The forbidden gap is 0 eV for VRe3, 0.15 eV for ReSi1.75, 0 eV for C2ReW, 0 eV for Re2Sc, 1.58 eV for Re6Se8Cl2 and 0 eV for LaRhGe3.